MnNi3 (Pm-3m, for Ni) was studied experimentally, and its ordered moment equals 0.31 μB.
As measured, CsMnF3 (Pm-3m, powder, for Mn, 10 K) is found to have an ordered moment of 4.77 μB.
Fe0.65Cu0.35 (Fm-3m, for Fe, 5 K) was studied experimentally, and its ordered moment equals 2 μB.
LiFeP2O7 (P21, at 1.5 K, for Fe) was studied experimentally, and its ordered moment equals 4.6 μB.
As measured, UIrGe (Pnma, orthorhombic TiNiSi-type, antiferromagnetic, for U) is found to have an ordered moment of 0.36 μB.
EuCo2As2 (I4/mmm, at a low temperature, by neutron diffraction, for Eu) was studied experimentally, and its ordered moment equals 7.26 μB.
NdMnSi2 (Cmcm, powder, for Nd, 2 K) was studied experimentally, and its ordered moment equals 1.8 μB.
Gd2Mo2O7 (Fd-3m, powder, for Mo, 1.7 K) was studied experimentally, and its ordered moment equals 0.8 μB.
In2NiMnO6 (P21/c, powder, for Ni, 1.5 K) was studied experimentally, and its ordered moment equals 2.17 μB.
As measured, NdMn7O12 (C2/m, powder, monoclinic quadruple perovskite I2/m, for Mn, 1.5 K) is found to have an ordered moment of 3.73 μB.
As measured, Ce0.86Mn7.14O12 (C2/m, for Mn, 1.5 K) is found to have an ordered moment of 2.97 μB.
As measured, Pr2Re3Si5 (P4/mnc, tetragonal U2Mn3Si5-type, for Pr, 2 K) is found to have an ordered moment of 2.92 μB.